E_g(Cd0.99Be0.01Te) = 1.53 eV. For Be13Eu, the band gap is zero. ZrBe13 is metallic, so its band gap is 0 eV. ThBe13 is a metal, with no band gap. TiBe2 has a band gap of 0 eV. It is a metal. CrBe12 is a metallic conductor, and has no band gap. Be2SiO4 is known to have a band gap of about 8.5 eV. For BeAu, the band gap is zero. For Be5Ir, the band gap is zero. BeS's band gap is about 5.5 eV.